Cr2Ge2Te6 is a semiconductor with a forbidden gap of around 0.6 eV.

Cd0.2595Hg0.7405Te has a 0.16 eV forbidden gap.

How wide is the forbidden gap in Sn1.03Te? It's 0.21 eV.

The accepted value for the forbidden gap of Mn(BiTe2)2 is approximately 0.17 eV.

CdGa4Sb4Te's forbidden gap is 0.8 eV.

Another example is Cu0.75Ag0.2InTe2, with a forbidden gap of 0.93 eV.

Cd0.99Be0.01Te exhibits a forbidden gap of about 1.53 eV.

Cd5Te4Se is known to have a forbidden gap of 1.43 eV.

CsZnGdTe3 has a forbidden gap of approximately 2.12 eV.

Consider Hg3Te2Cl2, which has a forbidden gap of 2.63 eV.